Gap
- Ag₃PS₄: 2.43 eV
- Cs₂InAgBr₆: 2.36 eV
- Rb₂AgPS₄: 2.6 eV
- AgNbO₃: 2.8 eV